CsTe₂O₆
Bandgap: 1.36 eV

Cs2NaLu0.995Ce0.005Br6
Bandgap: 6.46 eV

Cs3Bi1.2Sb0.8Br9
Bandgap: 2.47 eV

CsHgYSe₃
Bandgap: 2.54 eV